The band gap is 4.63 eV for CaAl₂S₄ and 3.26 eV for BaGa₂GeS₆.